Measured properties

When CrCdO4 (Cmcm) is measured, the unit cell is a = 5.678 Å, b = 8.723 Å, c = 6.926 Å, 14.29 Å³ per atom.

When MgP4O11 (P21/c) is measured, the unit cell is 12.92 Å³ per atom.

Researchers measured C2H4N3 (P212121, 300 K) and found that its unit cell is a = 7.242 Å, b = 7.249 Å, c = 12.642 Å, 9.22 Å³ per atom.

Researchers measured Nb2O5 (C2/c) and found that its unit cell is c = 5.56 Å.

When C2H6AlCl3Te (Pbcm, 100 K) is measured, the unit cell is a = 6.248 Å, b = 13.114 Å, c = 10.514 Å.

When Pr3IrO7 (Cmcm, powder, orthorhombic defect-fluorite, Cmcm setting, 300 K) is measured, the unit cell is a = 10.97 Å, b = 7.42 Å, c = 7.53 Å.

Researchers measured Ti3Co5B2 (P4/mbm) and found that its unit cell is a = 8.489 Å, c = 3.038 Å.

When Rb2PtCl6 (Fm-3m) is measured, the unit cell is a = 9.882 Å, 26.81 Å³ per atom.

Researchers measured KNbO3 (Pm, nanostructure, 298 K) and found that its unit cell is a = 4.046 Å.

Researchers measured PBr3O (Pnma) and found that its unit cell is a = 9.467 Å, b = 9.938 Å, c = 6.192 Å, 29.13 Å³ per atom.

When CePt1.26Al4Si1.74 (P4/mmm, 295 K) is measured, the unit cell is a = 4.271 Å, c = 8.06 Å.

When InPd5Se (P4/mmm, powder) is measured, the unit cell is a = 4.029 Å, c = 6.986 Å.

When Au0.9Ga0.1 (Fm-3m) is measured, the unit cell is a = 4.073 Å.

When NbCl3O (P-421m) is measured, the unit cell is a = 10.896 Å, c = 3.948 Å, 23.43 Å³ per atom.

Researchers measured SmH9C5N2O8 (C2221, 293 K) and found that its unit cell is a = 6.767 Å, b = 18.719 Å, c = 8.572 Å, 10.86 Å³ per atom.

When C5H3O2 (P21/c, 120 K) is measured, the unit cell is 10.03 Å³ per atom.